For dysprosium bismuthide (DyBi), the band gap is zero.

What is the band gap of DyMn2O5? It is 1.78 eV.